Band gap
- Ba₂Si₅N₈: 4.43 eV
- BN (hexagonal): 5.96 eV
- Zn₂NBr: 3.28 eV
- Li₃N: 2.2 eV
- Y₃Si₅N₉O: 4.0 eV
- ZrN: 0 eV